Sr2CaWO6 has a wider band gap (3.6 eV) than Ba2NiWO6 (3.2 eV).